What is the bandgap of Ag2PbSiS4? It is about 1.87 eV. Tl2Sn(AsS3)2 and C10H4N4S4 have bandgaps of 1.68 and 2.61 eV, respectively. ZrS2 has a bandgap of 1.68 eV. With a bandgap of 2.4 eV, CdTm2S4 is a semiconductor. The accepted value for the bandgap of La3Ge2S8I is about 3.1 eV.